[experimental] Ca3Ti2O7 (Cmc21, powder, 295 K): unit cell = b = 5.41 Å
[experimental] Zr4Co2O (Fd-3m, powder): unit cell = a = 12.18 Å
[experimental] Na2ZnC6O10N2H10S2 (P21/c, 296 K): unit cell = 10.5 Å³ per atom
[experimental] PrO (Fm-3m, powder): unit cell = a = 5.03 Å